Gap
- YV2Al20: 0 eV
- Al2NpPd5: 0 eV
- BaAl2O4: 5.8 eV
- MgAl: 0 eV
- AlBMo: 0 eV
- Gd3Ga3Al2O12: 5.96 eV